When Fe0.63Ni0.37 (Fm-3m, 4 K) is measured, the elastic constant C44 is 99.2 GPa. When Ni3Fe (Pm-3m) is measured, the elastic constant C44 is 123 GPa. Researchers measured Ni3Al (Pm-3m, cubic L12) and found that its elastic constant C44 is 125.8 GPa. Researchers measured EuTi0.9Nb0.1O3 (Pm-3m, cubic perovskite, 370 K) and found that its elastic constant C44 is 109.2 GPa. Researchers measured AgCl (Fm-3m, 20 K) and found that its elastic constant C44 is 6.892 GPa. When CdSe (P63mc) is measured, the elastic constant C44 is 13.4 GPa. Researchers measured MgAl2O4 (Fd-3m, cubic spinel, 300 K) and found that its elastic constant C44 is 155.7 GPa. When Cu2O (Pn-3m, 293 K) is measured, the elastic constant C44 is 12.14 GPa.